How wide is the forbidden gap in In0.91Ga0.09As? It's 0.47 eV. With a forbidden gap of around 3.03 eV, ZnGeGaN3 is a wide-gap material. Li5GaSe4 has a wider forbidden gap (3.2 eV) than GaNb4S8 (0.13 eV). Ga3Zr is a metal (Eg = 0 eV). For Ga0.4In1.6Se3, Eg = 2.04 eV. The forbidden gap of Cu1.10Ga1.09Ge0.91S4 is 2.49 eV. Consider FeSi4P4, which has a forbidden gap of 1.18 eV. NaFe(WO4)2's forbidden gap is 2.3 eV. FeAgO2 (Eg = 1.82 eV) is a semiconductor.